CePtSi3 has an energy gap of 0 eV. It is a metal.

PtFe is a metal (E_g = 0 eV).

Take the energy gap of platinum diarsenide to be 0.5 eV.

PtTa is a metal (E_g = 0 eV).

LaPt5 is a metallic conductor, and has no energy gap.

Pt3In2 has no energy gap: it is a metal.

EuPt4Ge12 has an energy gap of 0 eV. It is a metal.

What is the energy gap of platinum monosilicide (PtSi)? It has none, as it is a metal.

SrPt4Ge12 is a metal (E_g = 0 eV).

Platinum diantimonide is a narrow-gap material. Its energy gap is approximately 0.1 eV.